Some typical values of the energy gap are 2.35 eV for LaFS0.51Se0.49 and 2.23 eV for LaFS0.11Se0.89.